Values from experiment

compound & method & value [%] \\
\hline
MoSe2 (P63/mmc, powder): Approximate decrease of the in-plane lattice constant a of 2H-MoSe2 between ambient pressure and about 60 GPa, as a percentage of its ambient value (positive means contraction) & experiment & 10 \\
SnTe (Fm-3m, 295 K): Abrupt decrease in volume (positive means shrinkage) when SnTe transforms to the CsCl-type (Pm-3m) phase at 23 GPa and room temperature, relative to the intermediate orthorhombic phase at that pressure, not to rocksalt & experiment & 8 \\
GeTe (R3m, powder): Approximate total relative change of the hexagonal c lattice constant on warming from 25 K to 300 K in unsubstituted rhombohedral GeTe (x = 0, the reference of a GeTe1-xSex series); negative means c shrinks on warming & experiment & -0.1 \\
SiC (F-43m, powder): Decrease in volume when SiC changes from zinc blende (a = 4.06 A) to rocksalt (a = 3.831 A) at 62 GPa, as a percentage of the zinc blende volume at that pressure; positive means rocksalt is denser & experiment & 16.5 \\
FeRh (Pm-3m, film, 376 K): Out-of-plane strain (positive is expansion; c from 3.0188 to 3.0315 A) caused by an added average in-plane strain of -0.30% (compressive) in a (001) film at 376 K; the strain also switches the film from ferromagnetic to antiferromagnetic & experiment & 0.42 \\
RbBr (Fm-3m, powder): Volume decrease of RbBr at the pressure-induced rocksalt to CsCl-type transition near 4.5 kbar, as a percentage of the rocksalt volume at the transition (positive means shrinkage), from the X-ray lattice constant of the high-pressure phase and the rocksalt one corrected with compression data & experiment & 13.4 \\
ZrSiO4 (I41/amd): Decrease in unit-cell volume when all Zr in ZrSiO4 is replaced by Hf, relative to a published zircon cell (positive means HfSiO4 is smaller) & experiment & 1.24 \\
Si (Fd-3m, 298 K): rise in thermal conductivity of enriched 28Si over natural Si at 298 K & experiment & 8 \\
Sn (I41/amd, 6-layer polytype, nanostructure, (100) face, 4.2 K): In-plane expansion (positive = tensile) along [010] of the flat (100) surface of thin beta-Sn islands on graphene (6.00 A, the only surface type at 9-10 atomic layers) relative to the corrugated surface of thick islands (5.90 A, the only type from 33 layers up). The two types coexist in between. The authors attribute it to substrate strain that relaxes as the islands thicken & experiment & 1.7 \\
Ru (P63/mmc, powder): Increase of the c/a ratio of hcp Ru on quasi-hydrostatic compression from ambient pressure to 150 GPa at room temperature, in percent (positive means c/a rises, here from about 1.583 to 1.593) & experiment & 0.6 \\
TlI (Pm-3m, polycrystal): Increase in the static dielectric constant of TlI on going from the orthorhombic (Cmcm) structure to the CsCl type at the transition, relative to the orthorhombic value (positive means the CsCl type is higher) & experiment & 35 \\
Hf (P63/mmc): Decrease in electrical resistivity when hafnium (0.65 wt% Zr) transforms from hcp to bcc on heating, at the transition near 2000 K, in percent (positive = bcc is lower) & experiment & 6.4 \\
Bi (R-3m, (10-11) face, 113 K): Relaxation of the spacing between atomic layers 4 and 5 at the clean Bi (10-11) surface (rhombohedral (100), terminated by the short spacing), as a percentage of the bulk long spacing of 1.98 A; positive is an expansion; uncertainty 2.2 points & experiment & 15.3 \\
Te2Pd (P-3m1): Volume compression at 27 GPa: decrease of the unit-cell volume relative to ambient pressure (positive means shrinkage) & experiment & 17.6 \\
GaP (F-43m, film): In-plane tensile strain of the GaP layers (positive is stretched relative to bulk GaP) in a GaAs/GaP (001) superlattice with 16.7 A of GaAs and 5.6 A of GaP per period, whose GaAs layers are unstrained & experiment & 3.7 \\
CuPd (Pm-3m): Lattice expansion of bcc-based (B2) Pd-Cu on adding 2.3 at% Ag (Pd45.8Cu51.9Ag2.3), relative to the Ag-free binary alloy; positive means a larger lattice & experiment & 0.11 \\